The energy gap is 3.45 eV for Li₂In₂GeS₆, 3.9 eV for K₂ZnS₂, 1.9 eV for YTOS (Y₂Ti₂O₅S₂) and 1.07 eV for SrFBiS₂.